Experimental results

composition, source, value [cm-1 per % strain]
"Te (P3221, film): Decrease of the A1 Raman frequency (about 122 cm-1) of a Te flake per 1% of uniaxial (not biaxial) tensile strain along the in-plane c axis; a positive value is a red shift. Strain along the in-plane a axis gave no measurable shift", experimental, 1
"Se (P3121, nanostructure): Decrease (red shift) of the E2 chain-stretching Raman mode (233 cm-1) of trigonal Se per 1% of uniaxial, not biaxial, tensile strain along the c axis (the chains), for strains under 1%; a positive value means the frequency falls under tension", experimental, 1.3